Band gap
- Pb3MgNb2O9: 3.41 eV
- LuPd3: 0 eV